Band-gap energy
- Ta2Al: 0 eV
- SrBi2Ta2O9: 4.0 eV
- TaON (P21/c): 2.4 eV
- PtTa: 0 eV
- LiNb0.3Ta0.7O3: 4.09 eV
- K3Ta3Si2O13: 4.1 eV
- TaGe2: 0 eV
- Ta2C: 0 eV
- Ba5Ta4O15: 3.9 eV
- CsTaN2: 2.2 eV